RbTaGeS₅ is a semiconductor with a band gap of 1.92 eV. The band gap of Ta₃Rh is 0 eV, as it is metallic. Calcium tantalum oxynitride (CaTaO₂N) possesses a band gap of about 2.4 eV. Tantalum diselenide (TaSe₂) has no band gap: it is a metal. BTON is known to have a band gap of 1.8 eV. Rubidium lanthanum tantalate (RbLaTa₂O₇) is characterized by a band gap of about 3.88 eV.